Eg(AgLaSiS4 (P21/c)) = 3.33 eV. La3Sb4Au3 has a 0.15 eV gap. La2Mn2Se2O3 is a semiconductor. Its gap is 1.38 eV. What is the gap of La3Ni4Si4? It has none, as it is a metal.